CaPtAs has a forbidden gap of 0 eV. It is a metal. The forbidden gap of Ca2PbO4 is approximately 2.94 eV.